Some typical values of the gap are 0.9 eV for tin selenide, 1.8 eV for europium(II) selenide (EuSe), 1.3 eV for Tl₂SnSe₃, 1.44 eV for CuGaSe0.75Te1.25, 1.19 eV for Cu2ZnSnS0.92Se3.08 and 3.6 eV for lithium aluminum selenide.